Hf₅Ge₃ has a forbidden gap of 0 eV. It is a metal. The valence and conduction bands of Li₂BaGeS₄ are separated by about 3.66 eV. LaPt₂Ge₂ is metallic, so its forbidden gap is 0 eV. For Ag₂PbGeS₄, Eg = 1.68 eV. Lithium magnesium germanate exhibits a forbidden gap of around 5.47 eV. Hf₂Ge is a metal, with no forbidden gap.